Measured properties

Researchers measured CHO (Pc, 180 K) and found that its unit cell is 9.67 Å³ per atom. Researchers measured Bi4Te3 (R-3m, powder) and found that its unit cell is a = 4.444 Å. When MnSbS2Br (C2/m) is measured, the unit cell is a = 12.669 Å, b = 3.851 Å, c = 9.585 Å. When K2Na2Nd4Nb2O13 (C2/c, 294 K) is measured, the unit cell is 15.31 Å³ per atom. When CsMnBi (P4/nmm, powder, 295 K) is measured, the unit cell is a = 4.876 Å. Researchers measured ScPO4 (I41/amd, powder, xenotime (zircon-type) tetragonal, 300 K) and found that its unit cell is a = 6.571 Å, c = 5.789 Å. When C13H10NO2S2 (C2/c, 293 K) is measured, the unit cell is 11.32 Å³ per atom. When LaAg0.32Au0.68Sb2 (P4/nmm, tetragonal ZrCuSi2-type) is measured, the unit cell is a = 4.42 Å, c = 10.572 Å. When CH6N3O4Re (P-1, 100 K) is measured, the unit cell is a = 4.966 Å, b = 7.719 Å, c = 8.442 Å. Researchers measured Nd2CdNi2 (P4/mbm) and found that its unit cell is a = 7.509 Å, c = 3.783 Å, 21.33 Å³ per atom. When CsNdNb2O7 (Pmc21, powder, 295 K) is measured, the unit cell is a = 11.159 Å, b = 5.45 Å, c = 5.471 Å. When Gd3RuO7 (Pna21, 293 K) is measured, the unit cell is a = 14.685 Å, b = 7.384 Å, c = 10.644 Å, 13.12 Å³ per atom. When NdH5Se2O8 (P21/c, 293 K) is measured, the unit cell is 12.20 Å³ per atom. When Ba4In6O13 (Iba2) is measured, the unit cell is a = 11.46 Å, b = 20.95 Å, c = 5.944 Å, 15.51 Å³ per atom. When C12H16N6NiO2S2 (P-1, 293 K) is measured, the unit cell is 11.05 Å³ per atom. When Sr3ZnCoO6 (R-3c, 295 K) is measured, the unit cell is a = 9.552 Å, c = 10.888 Å, 13.04 Å³ per atom. Researchers measured Mn2SiO4 (Pnma, polycrystal) and found that its unit cell is a = 10.601 Å. When KYbS2 (R-3m) is measured, the unit cell is a = 3.962 Å. Researchers measured C10H8Br (P-1, 133 K) and found that its unit cell is 10.60 Å³ per atom. Researchers measured HoFeO3 (Pnma, powder, orthorhombic GdFeO3-type perovskite, Pbnm setting, 300 K) and found that its unit cell is a = 5.283 Å, b = 5.591 Å, c = 7.61 Å. When ZnGa3Ni3 (Ia-3d) is measured, the unit cell is a = 11.43 Å, 13.33 Å³ per atom. When BPd3 (Pnma, polycrystal, 293 K) is measured, the unit cell is a = 5.464 Å, b = 7.563 Å, c = 4.851 Å. Researchers measured RbO2 (I4/mmm, powder, 293 K) and found that its unit cell is a = 4.215 Å, c = 7.004 Å. Researchers measured CrNbF6 (I4/mmm, powder) and found that its unit cell is a = 5.54 Å, c = 8.453 Å.